FeNi2Se4 has no band gap: it is a metal.

The conduction band of K2Fe4O7 lies about 1.44 eV above its valence band.